Ti3GeC2 is a metal ($E_g$ = 0 eV). What is the forbidden gap of Ti3Bi? It has none, as it is a metal. TiRh3 is a metal, with no forbidden gap. For Rb1.54Cu0.77Ti7.23O16, $E_g$ = 2.35 eV. The accepted value for the forbidden gap of Rb3Ti3P5O20 is approximately 3.54 eV. With a forbidden gap of 1.9 eV, La5Ti2CuS5O7 is a semiconductor.